The energy gap is 8.29 eV in rubidium chloride, against 1.58 eV in RbAgSe₄.

Rubidium telluride (Rb₂Te) is characterized by an energy gap of 3.3 eV.

RbTb₂CuSe₄ is known to have an energy gap of approximately 1.62 eV.